Table 3. Band gap of some solids
Material	E_g (eV)
cadmium phosphide (Cd3P2)	0.55
palladium diphosphide (PdP2)	0.65
CeCd3P3	0.75
aluminum phosphide	2.45